Another example is K3Ta3B2O12, with a band gap of approximately 4.0 eV. What is the band gap of barium calcium tungsten oxide (Ba2CaWO6)? It is approximately 3.6 eV.